BaCuTeF (E_g = 2.3 eV) is a semiconductor.

The accepted value for the band gap of K₂SiF₆ is 9.6 eV.

The conduction band of CF0.5 lies 2.2 eV above its valence band.

K₂Pb₃C₃O₉F₂ has a band gap of 4.32 eV.

The band gap of PbVO₂(SeO₃)F (2.69 eV) is narrower than that of NbO₂F (3.2 eV).